With a band gap of about 6.0 eV, sodium β-alumina is an insulator. Al4SiC4 is known to have a band gap of around 2.5 eV. For titanium monoaluminide, the band gap is zero. The band gap of MoAl3 is 0 eV, as it is metallic. Al2NpPd5 is a metal (Eg = 0 eV). UAl2Si2 is metallic, so its band gap is 0 eV.